Pd₃Bi₂Se₂ is a metallic conductor, and has no band gap. SnZr0.58Ti0.42Se3 is a semiconductor. Its band gap is 0.78 eV. NaHfCuSe₃ is a semiconductor whose band gap is 1.3 eV. $E_g$(Li₂MgSnSe₄) = 2.62 eV. The band gap in nickel phosphorus triselenide (NiPSe₃) amounts to about 1.2 eV. Another example is Li₂ZnSnSe₄, with a band gap of approximately 2.0 eV. Cs₄GeP₄Se₁₂ has a 2.0 eV band gap. The valence and conduction bands of Ga2Se0.6Te2.4 are separated by about 1.2 eV. For Li0.5Ag0.5GaSe2, the band gap is about 2.2 eV. Gd1.05Sc0.95Se3 has a 1.2 eV band gap.